For copper cadmium tin sulphide, the band gap is 1.38 eV.

With a band gap of around 2.1 eV, copper tungsten sulfide is a semiconductor.